EuErCuSe₃
Band gap: 1.79 eV

Eu₃In₂P₄
Band gap: 0.5 eV

BaBrF
Band gap: 8.3 eV

Sr₂SnS₃F₂
Band gap: 3.06 eV

AlF₃
Band gap: 11.0 eV

PbClF
Band gap: 5.2 eV

Zn₂NF
Band gap: 2.8 eV

PrSF
Band gap: 2.6 eV

LiF
Band gap: 13.7 eV

BaSF
Band gap: 2.7 eV